{"formula": "CH4N2S (Pnma): Pressure above which ambient thiourea (phase V, Pnma, Z = 4) transforms at room temperature to phase VI (Pbnm, cell tripled along the original b axis, Z = 12)", "source": "measured", "value [GPa]": 0.38}
{"formula": "Ga2O3 (R-3c, powder): bulk modulus of the high-pressure Rh2O3(II)-type (Pbcn) phase of Ga2O3, with its pressure derivative fixed at 4", "source": "measured", "value [GPa]": 271}
{"formula": "Si (Fd-3m, powder): Pressure at which diamond-cubic Si begins to transform to the β-tin phase, on near-hydrostatic compression at room temperature (complete at 12.5 GPa)", "source": "measured", "value [GPa]": 11.3}
{"formula": "Fe4O5 (Cmcm): Volume response of Fe4O5 to quasi-hydrostatic compression below about 50 GPa at room temperature, as -V dP/dV at zero pressure (positive: the cell shrinks under pressure), from a third-order equation of state with V0 = 356.88 A^3 and K' = 5.4", "source": "measured", "value [GPa]": 175}
{"formula": "Li2IrO3 (Fddd, orthorhombic hyperhoneycomb to monoclinic dimerized, 300 K): Fddd to C2/c structural transition", "source": "measured", "value [GPa]": 4.1}
{"formula": "CuSbS2 (Pnma): Zero-pressure bulk modulus K0 of Pnma CuSbS2 from a third-order Birch-Murnaghan fit (K' = 6.9) to the volume under hydrostatic compression from 0 to 10.7 GPa; uncertainty 3 GPa", "source": "measured", "value [GPa]": 49}
{"formula": "PbCl2 (Pnma, powder, 295 K): Onset pressure, on compression at room temperature, of the gradual isosymmetric (Pnma to Pnma) transition of PbCl2 from cotunnite (ninefold Pb) to the Co2Si type (tenfold Pb), which runs up to 35 GPa with a shortening strongly and b lengthening", "source": "measured", "value [GPa]": 17}
{"formula": "InTe (I4/mcm): Approximate pressure at which InTe becomes CsCl-type (Pm-3m) on compression. The ambient tetragonal I4/mcm phase first turns rock-salt (Fm-3m) near 6 GPa, so this is the Fm-3m to Pm-3m step, not a direct transition from I4/mcm", "source": "measured", "value [GPa]": 15}